Cu₃TaSe₄ has a bandgap of 2.35 eV.

$E_g$(Hf₃SeS₅) = 1.73 eV.